It takes 1.56 eV to lift an electron across the band gap of TlSbS2. The band gap in Sr2Sb2Se3O2 amounts to about 1.72 eV.